Reported measurements

According to lab measurements, C8HCsN4O2 (P-1, 295 K) has a unit cell of 14.87 Å³ per atom.
According to lab measurements, C11H10O2 (P-1, 150 K) has a unit cell of 9.74 Å³ per atom.
According to lab measurements, BaCdSbF (P4/nmm, 200 K) has a unit cell of c = 9.74 Å.
In the laboratory, Sr2MgMoO6 (P-1, powder) shows a unit cell of b = 5.57 Å.
In the laboratory, VTaO4 (P42/mnm) shows a unit cell of c = 3.047 Å.
According to lab measurements, KC5P2O9N2H13 (P-1, 295 K) has a unit cell of 9.85 Å³ per atom.
According to lab measurements, IrI3 (C2/m, 298 K) has a unit cell of a = 6.802 Å, b = 11.791 Å.
In the laboratory, Nb3.08Al0.92 (Pm-3n) shows a unit cell of a = 5.186 Å.